Pb₄Pt
Forbidden gap: 0 eV

LaPt₅
Forbidden gap: 0 eV

SrPt₂As₂
Forbidden gap: 0 eV

PtGe₂
Forbidden gap: 0 eV

Pu₂C₃
Forbidden gap: 0 eV

PuRh₂
Forbidden gap: 0 eV

Pu
Forbidden gap: 0 eV

PuAl₂
Forbidden gap: 0 eV

PuPt₂
Forbidden gap: 0 eV

Pu₃S₄
Forbidden gap: 0.5 eV